Another example is CsGaSe₃, with a bandgap of about 2.17 eV. For ZnCd₂Se₃, the bandgap is 1.99 eV.